When MoTe2 (P63/mmc, powder) is measured, the bulk modulus is 39 GPa.
Researchers measured Ca3Al2(SiO4)3 (Ia-3d) and found that its bulk modulus is 167 GPa.
When V0.825Cr0.175 (Im-3m, 298 K) is measured, the bulk modulus is 165 GPa.
Researchers measured NiSi (P213, powder) and found that its bulk modulus is 161 GPa.
Researchers measured Mg (P63/mmc, powder, hcp, 300 K) and found that its bulk modulus is 32 GPa.
Researchers measured Mg2Si (Fm-3m) and found that its bulk modulus is 55 GPa.
When ZrSiO4 (I41/amd, zircon, tetragonal) is measured, the bulk modulus is 230 GPa.
When CeRhIn5 (P4/mmm, powder, tetragonal HoCoGa5 type, 10 K) is measured, the bulk modulus is 78 GPa.
When Ba2MgWO6 (Fm-3m, powder) is measured, the bulk modulus is 137 GPa.
When Zr (P63/mmc, hcp (alpha), 300 K) is measured, the bulk modulus is 92 GPa.
Researchers measured Co (P63/mmc) and found that its bulk modulus is 191 GPa.
When Y2O3 (Ia-3, polycrystal, 99.7% dense) is measured, the bulk modulus is 149 GPa.
When SrO (Fm-3m, powder) is measured, the bulk modulus is 91 GPa.
When CaTiO3 (Pnma, orthorhombic perovskite) is measured, the bulk modulus is 171 GPa.
Researchers measured Mg0.61Fe0.39O (Fm-3m, 300 K) and found that its bulk modulus is 160 GPa.
Researchers measured LaRu2P2 (I4/mmm, ThCr2Si2-type tetragonal (uncollapsed)) and found that its bulk modulus is 105 GPa.
When PbAl2Si2O8 (C2/c, monoclinic feldspar, 300 K) is measured, the bulk modulus is 76 GPa.
Researchers measured UO2 (Fm-3m) and found that its bulk modulus is 202 GPa.
When Ca2Sb2O7 (Imma, 295 K) is measured, the bulk modulus is 155 GPa.
Researchers measured NpGa3 (Pm-3m, 295 K) and found that its bulk modulus is 75 GPa.
When Mo3Sb7 (Im-3m, cubic, 300 K) is measured, the bulk modulus is 112 GPa.
When CsPbBr3 (Pnma, powder, orthorhombic perovskite, 300 K) is measured, the bulk modulus is 18 GPa.
When ZnO (P63mc, wurtzite) is measured, the bulk modulus is 143 GPa.
Researchers measured Zn0.74Fe0.18Mg0.08Al1.99O4 (Fd-3m) and found that its bulk modulus is 209 GPa.
When CoSb3 (Im-3, powder, skutterudite (CoAs3 type)) is measured, the bulk modulus is 95 GPa.
Researchers measured ThP (Fm-3m) and found that its bulk modulus is 137 GPa.
When Fe (Im-3m, 300 K) is measured, the bulk modulus is 168 GPa.
Researchers measured CeIrIn5 (P4/mmm, powder, tetragonal HoCoGa5 type, 295 K) and found that its bulk modulus is 88 GPa.
When YCu (Pm-3m) is measured, the bulk modulus is 70 GPa.
When Lu2O3 (Ia-3, powder) is measured, the bulk modulus is 144 GPa.
When LaCoO3 (R-3c, 295 K) is measured, the bulk modulus is 122 GPa.
Researchers measured VPd3 (I4/mmm) and found that its bulk modulus is 180 GPa.